Sr2MgSi2O7 has a wider bandgap (7.0 eV) than Sr2V2O7 (2.97 eV).

The bandgap of Sr2Ni0.2Zn0.8TeO6 (4.05 eV) is narrower than that of Sr2InSbO6 (4.2 eV).